Measured properties

Experiments find that Tl2N8S7 (Pnma) has a unit cell of a = 11.38 Å, b = 9.28 Å, c = 11.71 Å, 18.2 Å³ per atom.

Experiment gives ErMnNi4 (F-43m, polycrystal) a unit cell of a = 6.96 Å.

Experiments find that AuO2F6 (P-1) has a unit cell of 13.1 Å³ per atom.

Experiments find that Sr13B6N12H8 (P63/m, powder, hexagonal nitridoborate hydride, 298 K) has a unit cell of a = 13.68 Å, c = 3.89 Å.

Experiment gives BaZnAsF (P4/nmm, powder) a unit cell of c = 9.53 Å.

Experiments find that Lu2FeAl4Ge2 (I4/mmm, polycrystal) has a unit cell of c = 19.37 Å.

Experiments find that Gd0.25Y0.75VO4 (I41/amd) has a unit cell of a = 7.14 Å, c = 6.3 Å.

Experiments find that YAsO4 (I41/amd) has a unit cell of a = 7.05 Å, c = 6.29 Å.

Experiment gives HfCu2In (Fm-3m) a unit cell of a = 6.35 Å.

Experiment gives Ba3Sr2Ta4O15 (P-3m1) a unit cell of a = 5.72 Å, c = 11.78 Å.

Experiment gives CeRhIn2 (Cmcm, polycrystal) a unit cell of b = 10.17 Å.

Experiments find that SmBi (Fm-3m) has a unit cell of a = 6.36 Å.

Experiment gives Cu2GeSe3 (Imm2, powder) a unit cell of a = 11.86 Å, b = 3.95 Å, c = 5.49 Å.

Experiment gives Nd2Zr1.95Ti0.05O7 (Fd-3m, pyrochlore, 300 K) a unit cell of a = 10.67 Å.

Experiments find that Eu3OsO7 (Pna21) has a unit cell of a = 14.74 Å, b = 7.41 Å, c = 10.7 Å, 13.3 Å³ per atom.

Experiments find that FePSe3 (R3) has a unit cell of a = 6.26 Å, c = 19.8 Å, 22.4 Å³ per atom.